Laboratory data

According to lab measurements, CsCrAs2O7 (P21/c) has a unit cell of a = 7.908 Å, b = 10.081 Å, c = 8.637 Å.